Cd5Te4Se
Band gap: 1.43 eV

Pb0.85Sn0.15Te
Band gap: 0.11 eV